The band gap is 2.25 eV for K6Sb12O18(SbS3)2, 0 eV for Ce4Sb3, 3.4 eV for Sb4Br2O5, 0.7 eV for CrSbSe3, 0.22 eV for MgTi(NiSb)2, 0.68 eV for GaAs0.25Sb0.75, 1.5 eV for Sm2Mn3Sb4S12, 3.0 eV for Cs3Sb2Cl9, 0.31 eV for Cu3SbSe4 and 0 eV for EuPd2Sb2.